What is the bandgap of V3B2? It has none, as it is a metal.

The accepted value for the bandgap of Lu0.5Yb0.5VO4 is 3.66 eV.